TmNiSb exhibits an energy gap of approximately 0.26 eV. The energy gap of B₄Ir₄Tm is 0 eV, as it is metallic. Tm₂O₃ has an energy gap of 5.4 eV. Tm has no energy gap: it is a metal.